| Material | Band-gap energy (eV) |
|---|---|
| Zn3(PS4)2 | 3.3 |
| Li2ZnSnSe4 | 2.0 |
| Cu2ZnSiSe4 | 2.2 |
| Na2ZnGe2S6 | 3.25 |
| Zn0.24Ga0.76N0.76O0.24 | 2.78 |
| ZnSe | 2.7 |